The accepted value for the bandgap of Cd0.45Mg0.55Se is 2.82 eV.

Consider Mg₂GeSe₄, which has a bandgap of 2.02 eV.